For Ba2As2S5, the bandgap is 2.02 eV.

NbPbS3 is a metal, with no bandgap.